BaIrO₃
Band gap: 0.15 eV

MoBe₁₂
Band gap: 0 eV

Be₂₂W
Band gap: 0 eV

Nb₃Be₂
Band gap: 0 eV

VBe₁₂
Band gap: 0 eV

Be
Band gap: 0 eV